KCuCe2S6
Energy gap: 1.8 eV

cuprous thiocyanate (CuSCN)
Energy gap: 3.5 eV

Cu2PbSiS4
Energy gap: 1.69 eV

Cu2BaGeSe4
Energy gap: 1.88 eV

Na0.75Cu0.25In5S8
Energy gap: 1.85 eV

CuIr2S4
Energy gap: 0.15 eV